Reported measurements

- KCeS2 (R-3m, alpha-NaFeO2 type delafossite, hexagonal setting, 100 K): unit cell (lab-measured) a = 4.223 Å, c = 21.806 Å
- Sc6Si7Ni16 (Fm-3m, powder): unit cell (lab-measured) a = 11.444 Å